Li₄CdSn₂S₇ has a 2.59 eV band gap.

Lithium nickelate has a 0.4 eV band gap.

Li₂BaSnSe₄ possesses a band gap of 2.18 eV.

YLF is characterized by a band gap of around 10.3 eV.

LiLa₃SnS₇ is a semiconductor whose band gap is 2.4 eV.

Li0.95Zn0.05Ge1.95Ga0.05N3 exhibits a band gap of about 3.81 eV.